Experimental results

## Ba4SiAs4 (P-43n)
Experimental results
unit cell: a = 13.307 Å, 32.73 Å³ per atom

## Nb3Ge (Pm-3n)
Experimental results
unit cell: a = 5.168 Å, 17.25 Å³ per atom

## LaTeCl (Pnma)
Experimental results
unit cell: a = 7.952 Å, b = 4.508 Å, c = 9.404 Å

## Rb2MnCl6 (Fm-3m, powder)
Experimental results
unit cell: a = 9.82 Å

## Cs (Im-3m, 78 K)
Experimental results
unit cell: a = 6.067 Å, 111.66 Å³ per atom

## HfFeP (Pnma)
Experimental results
unit cell: a = 6.247 Å, b = 3.718 Å, c = 7.137 Å

## TaAgSe2O7 (Cmcm, 295 K)
Experimental results
unit cell: a = 10.792 Å

## Na2AlH4ClO4 (P4/nmm)
Experimental results
unit cell: a = 7.541 Å, c = 5.059 Å